The band gap of BaOs4P12 is 0 eV, as it is metallic.

What is the band gap of Sc6OsTe2? It has none, as it is a metal.

What is the band gap of LaOs4P12? It has none, as it is a metal.

Osmium tetraphosphide (OsP4) exhibits a band gap of about 0.4 eV.